The conduction band of Bi2OS2 lies 0.99 eV above its valence band. The band gap of Rb2LiVO4 is 3.8 eV.